Ti70Nb30 is a metal ($E_g$ = 0 eV). With a gap of about 2.14 eV, NbCu3Se4 is a semiconductor. Nb3Au is a metallic conductor, and has no gap. K7NbAs4's gap is about 1.8 eV.